The band gap is 0.98 eV for La0.92Bi1.08S3, 0.1 eV for FeS, 2.6 eV for SrCdGeS4, 1.83 eV for ZnSc2S2.8Se1.2, 2.58 eV for CdGaInS4 and 5.5 eV for BeS.